## ZrO2 (Fm-3m, powder): Enthalpy of the monoclinic (P21/c) to cubic fluorite transition of ZrO2, H(cubic) minus H(monoclinic) per mole of ZrO2, +/-1.1; positive means the monoclinic phase lies lower. From a quadratic fit of cubic yttria-stabilized zirconia formation enthalpies taken to zero yttria (a fit by two straight lines gives 6.1 +/-0.6)
Experimental results
value: 9.7 kJ/mol

## YTaO4 (P2/c, powder, 298 K): Enthalpy of formation from Y2O3 and Ta2O5 at 25 °C, per mole of YTaO4, of the unchanged P2/c M' phase; negative is exothermic, uncertainty ±3.4. The fergusonite M phase (C2/c type) gives -91.8, the same within error
Experimental results
value: -91.6 kJ/mol